Researchers measured Co3Se4 (C2/m, polycrystal, 300 K) and found that its resistivity is 300 μΩ cm.
When Ir (Fm-3m, film, 295 K) is measured, the resistivity is 5.2 μΩ cm.
When CoSi2 (Fm-3m, film, fluorite, 300 K) is measured, the resistivity is 16 μΩ cm.
When EuFe2As2 (I4/mmm, tetragonal ThCr2Si2-type, in the basal plane, 300 K) is measured, the resistivity is 410 μΩ cm.
Researchers measured PdCoO2 (R-3m, in the basal plane, 300 K) and found that its resistivity is 3.6 μΩ cm.
Researchers measured NiSi2 (Fm-3m, film, 295 K) and found that its resistivity is 34 μΩ cm.
When SrVO3 (Pm-3m, film, 60 nm, perovskite, 295 K) is measured, the resistivity is 25 μΩ cm.
Researchers measured LuPtBi (F-43m, 300 K) and found that its resistivity is 170 μΩ cm.
When ErAgGe (P-62m, along c, 300 K) is measured, the resistivity is 100 μΩ cm.
When ZrN (Fm-3m, film, 300 K) is measured, the resistivity is 12 μΩ cm.
Researchers measured Bi2Ru2O7 (Fd-3m, film, 300 K) and found that its resistivity is 430 μΩ cm.
Researchers measured Ho (P63/mmc, in the basal plane, 295 K) and found that its resistivity is 102 μΩ cm.
Researchers measured EuLiAu (Pnma, 300 K) and found that its resistivity is 56 μΩ cm.
When Cd (P63/mmc, 295 K) is measured, the resistivity is 7.3 μΩ cm.
Researchers measured Nb (Im-3m, polycrystal, 273 K) and found that its resistivity is 15 μΩ cm.
Researchers measured LaAs (Fm-3m, film, 500 nm, 300 K) and found that its resistivity is 603 μΩ cm.